Take the band gap of ZrSnS₃ to be 1.16 eV.

For Zr0.75Nb0.25B2, the band gap is zero.

ZrRhSi is a metal, with no band gap.

Consider ZrIrSb, which has a band gap of 1.9 eV.

ZrNiSn has a 0.46 eV band gap.

For Os₂Zr, the band gap is zero.

Zr0.8Ti0.2S3 is a semiconductor. Its band gap is 1.65 eV.

Consider ZrSe₂, which has a band gap of 1.2 eV.

Eu(ZnAs)₂ exhibits a band gap of about 1.12 eV.

ZnDy₂S₄ is characterized by a band gap of 3.1 eV.